Ti0.96Cu0.04O2 is a wide-gap material with a gap of 3.06 eV. The gap in SrTiN2 amounts to about 1.63 eV.